Laboratory data

As measured, SnS (Pnma, at 80 K, by Mössbauer spectroscopy, for Sn) is found to have a quadrupole splitting of 0.91 mm/s. As measured, LiFeP (P4/nmm, at room temperature, by Mössbauer spectroscopy, on a powder, for Fe) is found to have a quadrupole splitting of 0.101 mm/s. As measured, NaFeO2 (R-3m, at 295 K, by Mössbauer spectroscopy, on a powder, for Fe) is found to have a quadrupole splitting of 0.46 mm/s. As measured, Fe3H6KO14S2 (R-3m, at room temperature, by Mössbauer spectroscopy, for Fe) is found to have a quadrupole splitting of 1.15 mm/s. KAuS (Cmcm, at 4.2 K, by Mössbauer spectroscopy, for Au) was studied experimentally, and its quadrupole splitting equals 6.694 mm/s. FeCr2O4 (Fd-3m, at 298 K, by Mössbauer spectroscopy, on a powder, for Fe) was studied experimentally, and its quadrupole splitting equals 0 mm/s.